Values from experiment

B13N2 (R-3m, powder, in the basal plane, 298 to 1273 K) | measured | linear thermal expansion coefficient 6.1 10⁻⁶/K
W (Im-3m, 293 K) | measured | linear thermal expansion coefficient 4.49 10⁻⁶/K
TiO2 (I41/amd, powder, in the basal plane, 298.15 K) | measured | linear thermal expansion coefficient 4.469 10⁻⁶/K
Fe2N0.721C0.159 (P-31m, along c, 295 to 573 K) | measured | linear thermal expansion coefficient 17 10⁻⁶/K
USiO4 (I41/amd, powder, 304 to 1088 K) | measured | linear thermal expansion coefficient 4.76 10⁻⁶/K
Zr2Co0.456Ni0.544 (I4/mcm, along c, 303 to 573 K) | measured | linear thermal expansion coefficient 1.4 10⁻⁶/K
ZnO (P63mc, in the basal plane, 300 K) | measured | linear thermal expansion coefficient 4.31 10⁻⁶/K
Sr0.97Ba0.03Al2Si2O8 (P21/c, monoclinic paracelsian-type, 300 to 1273 K) | measured | linear thermal expansion coefficient 7.67 10⁻⁶/K
Ge(Bi3O5)4 (I23, 295 K) | measured | linear thermal expansion coefficient 16.8 10⁻⁶/K
RbTiOPO4 (Pna21, along b, 305 K) | measured | linear thermal expansion coefficient 12.49 10⁻⁶/K
Cr (Im-3m, 293 K) | measured | linear thermal expansion coefficient 5.1 10⁻⁶/K
Tb (P63/mmc, in the basal plane, 295 K) | measured | linear thermal expansion coefficient 9.3 10⁻⁶/K